K₂Cd₃Te₄ has a 2.26 eV bandgap.

For KAgCdS₂, the bandgap is approximately 1.92 eV.

The bandgap is 9.6 eV in K₂SiF₆, against 2.4 eV in K₂Hg₃Sn₂S₈.